Laboratory data

- Fe3C (Pnma, (Pnma setting): Change in the lattice constant c (Pnma setting, c about 4.52 Å) of cementite per wt% of Mn substituted for Fe, up to 4.85 wt% Mn; negative means contraction: value (experimental) -0.0012397 Å per wt% Mn